Experiments find that Sm2CuO4 (I4/mmm, 300 K) has a highest zone-centre phonon of 534 cm⁻¹.